SrHg (Pm-3m, powder) by measurement -> unit cell a = 3.95 Å
HoP4HO12 (P21/c, 296 K) by measurement -> unit cell 12.6 Å³ per atom
Dy2TeS2O13 (P-1, 298 K) by measurement -> unit cell 14.3 Å³ per atom
Ta3AlC2 (P63/mmc, 293 K) by measurement -> unit cell a = 3.1 Å, c = 19.2 Å, 13.3 Å³ per atom
Mo3Os (Pm-3n) by measurement -> unit cell a = 4.97 Å, 15.3 Å³ per atom
Yb2Ge2Ir (C2/m) by measurement -> unit cell 19.6 Å³ per atom
Mg0.880Fe0.106Si1.007O3 (Pnma) by measurement -> unit cell c = 4.79 Å
NbP0.95 (I41md, 295 K) by measurement -> unit cell a = 3.33 Å, c = 11.37 Å
UN (Fm-3m, rocksalt, 300 K) by measurement -> unit cell a = 4.89 Å
C4H4O (P-1, 100 K) by measurement -> unit cell 9.4 Å³ per atom
CdAg3 (Fm-3m, 303 K) by measurement -> unit cell a = 4.14 Å
MgC6O14N8H14 (P-1, 150 K) by measurement -> unit cell 9.8 Å³ per atom
Rb2MnF6 (Fm-3m, powder) by measurement -> unit cell a = 8.48 Å
ScCuO2 (P63/mmc) by measurement -> unit cell a = 3.22 Å, c = 11.41 Å
Te5O4F22 (I41/a) by measurement -> unit cell a = 9.82 Å, c = 20.34 Å, 15.8 Å³ per atom
Dy2ScNbO7 (Fd-3m) by measurement -> unit cell a = 10.37 Å